Table 2. Bandgap of some solids
Material	$E_g$ (eV)
Pt₃Te₄	0
RbCuTeS₃	1.95
NbTe₂	0
CuAlTe₂	2.06